Y₃GaS₆
Band gap: 2.88 eV

Y₃Al₅O₁₂
Band gap: 6.5 eV

YFe₂Ge₂
Band gap: 0 eV

YPtSb
Band gap: 0.16 eV